Cu2PbGeS4 (P31, powder, diffuse reflectance) was studied experimentally, and its band gap equals 1.55 eV.
In0.82Ga0.18As (F-43m, photoluminescence, 12 K) was studied experimentally, and its band gap equals 0.54 eV.